The accepted value for the band gap of cesium hexabromoplatinate (Cs₂PtBr₆) is about 1.88 eV. CuAlBr₂Cl₂ is a wide-gap material whose band gap is about 4.39 eV. The band gap of Bi₂BrIO₂ is 1.86 eV. The band gap in DyOBr amounts to 5.41 eV.